| Compound | E_g (eV) |
|---|---|
| AgTe4Au | 0 |
| Mo6Te8 | 0 |
| CuTeI | 1.4 |
| Ge8Sb2Te11 | 0.58 |